Co4La3Sn13 is a metal (Eg = 0 eV).

Eg(CoTeO4) = 2.42 eV.